For hafnium nitride chloride, $E_g$ = 3.5 eV.

The valence and conduction bands of calcium tantalum oxynitride are separated by 2.4 eV.

How wide is the bandgap in zinc nitride fluoride? It's approximately 2.8 eV.

What is the bandgap of C4H8N2O3? It is around 4.95 eV.

The valence and conduction bands of Mg0.375Mn0.625GeN2 are separated by 2.7 eV.

Lithium zinc nitride is known to have a bandgap of 1.98 eV.

The valence and conduction bands of C16H22Br6F2N2Sn are separated by around 2.58 eV.

The accepted value for the bandgap of Ga0.999Eu0.001N is approximately 3.39 eV.

For AgCNO, $E_g$ = 4.0 eV.

Thorium(IV) nitride (Th3N4) is a semiconductor. Its bandgap is approximately 1.7 eV.